With a bandgap of 2.41 eV, Pb₂VO₂(SeO₃)₂Cl is a semiconductor. Ca₂BN₂Cl's bandgap is around 3.99 eV.